Gap
- Cu3Au: 0 eV
- CsAu: 2.5 eV
- AgTe4Au: 0 eV
- AuGa2: 0 eV